With a band gap of 1.2 eV, CsHfCuSe3 is a semiconductor. With a band gap of 1.0 eV, Cs4CuSb2Cl12 is a semiconductor. CsNiI3 is characterized by a band gap of around 1.47 eV. CsZnYSe3 is a semiconductor whose band gap is around 2.41 eV. For Cs2Sn0.5Ti0.5Br6, Eg = 1.82 eV. With a band gap of 2.5 eV, Cs2Tl2Cl6 is a semiconductor.